Take the band gap of Ca3Ti2O7 to be around 3.94 eV. CdTeO3 has a band gap of 3.9 eV.